The band gap is 2.0 eV for Al0.28In1.72Se3, 0 eV for Al, 3.13 eV for AgAlS₂ and 0 eV for UAl₂.